Band-gap energy
- LaFS0.51Se0.49: 2.35 eV
- CsZnYSe₃: 2.41 eV
- Pb0.97Sn0.03Se: 0.24 eV
- RhSeCl: 1.4 eV
- Rb₂Cd(SeO₃)₂: 4.75 eV
- Cs₄GeP₄Se₁₂: 2.0 eV
- PbTe0.65Se0.35: 0.3 eV
- Cu2.95SbSe4: 0.29 eV
- ZrSi₂: 0 eV
- Fe₂SiS₄: 1.54 eV